| Compound | Band gap (eV) |
|---|---|
| Nb₂SnO₆ | 2.3 |
| CsSnCl0.3Br2.7 | 1.87 |
| Pd₃Sn₂ | 0 |
| Sn1.03Te | 0.21 |